SiC (F-43m, 3-layer polytype): Relative pressure coefficient of the refractive index, (1/n)(dn/dP), of 3C-SiC, least-squares fit up to 9 GPa; negative means the index falls under compression | measured | value -8.3 10^-4 per GPa